Yttrium scandium aluminum garnet exhibits a band gap of approximately 6.0 eV. NaAlSi is a metallic conductor, and has no band gap.